The band gap of HfOsP is 0 eV, as it is metallic.

The conduction band of Co(SiP)3 lies about 1.46 eV above its valence band.

Consider iron diphosphide (FeP2), which has a band gap of 0.37 eV.

BaCd2P2 has a band gap of approximately 1.46 eV.

Thorium(IV) phosphide (Th3P4) ($E_g$ = 0.43 eV) is a narrow-gap material.

LaPt3P is metallic, so its band gap is 0 eV.